Another example is LaOI, with a bandgap of 4.82 eV. NbI5 is a semiconductor. Its bandgap is 1.0 eV.